- InCuSe2 (I-42d): Measured (400) plane spacing (a/4) of chalcopyrite Cu0.7In0.7Mn0.6Se2, in which Mn replaces 30% of both Cu and In; up from 1.4445 Å in undoped CuInSe2: value (experimental) 1.4507 A
- SnP (I4mm): Lattice constant a of the layered trigonal (P-3m1) polymorph of SnP, with two formula units per hexagonal cell: value (experimental) 4.3922 A
- Nb3Sn (Pm-3n, polycrystal): Distance from a Ti dopant on the Nb site to its 4 Sn neighbours, in Nb3Sn with 1.31 at.% Ti and 23.1 at.% Sn (Nb-Sn in undoped Nb3Sn by the same method: 2.948 Å): value (experimental) 2.93 A
- MgSiN2 (Pna21, powder): Lattice constant c (hexagonal axes, three formula units per cell) that MgSiN2 takes after changing from Pna21 to the rhombohedral R-3m high-pressure form; the value of the R-3m form itself, not a difference: value (experimental) 14.558 A
- GaAs (F-43m): Ga-Sb nearest-neighbour bond length (+/- 0.01 A) in GaAs1-xSbx, one value reported for compositions on both sides of the miscibility gap (Sb fraction x up to 0.10 and from 0.89 up); it stays distinct from the shorter Ga-As bond: value (experimental) 2.63 A
- NiO (R-3m, powder): Room-temperature cubic (Fm-3m) cell edge of NiO with 8.4% of Ni replaced by Li (analysed; 10% nominal), contracted from 4.17832 A for undoped NiO made the same way: value (experimental) 4.1638 A
- Bi2TeSe2 (R-3m, powder): lattice constant c (hexagonal axes) of the R-3m phase compressed to 10.7 GPa, where the C2/m phase has begun to form (29.1356 A at 0.4 GPa): value (experimental) 27.421 A
- La2O3 (Ia-3, powder): Lattice constant c of La2O3 in the hexagonal A-type phase (P-3m1, one formula unit per cell), the stable alternative to the cubic Ia-3 phase, at room temperature: value (experimental) 6.12 A